| Compound | Band gap (eV) |
|---|---|
| Rh₃Y₇ | 0 |
| LuRh₄B₄ | 0 |